Some typical values of the bandgap are 2.0 eV for BC2N, 2.2 eV for Al5C3N, 0 eV for YB2C2, 0 eV for niobium tin carbide (Nb2SnC), 0 eV for niobium germanium carbide and 3.83 eV for C2H8CdI2N4S2.